Reported measurements

In the laboratory, Y3Al5O12 (Ia-3d, 295 K) shows a bulk modulus of 185 GPa.